The conduction band of Lu2NiMnO6 lies about 1.56 eV above its valence band.

What is the bandgap of lutetium (Lu)? It has none, as it is a metal.

AgLu has no bandgap: it is a metal.

Lu3NbO7 is a wide-gap material with a bandgap of around 3.8 eV.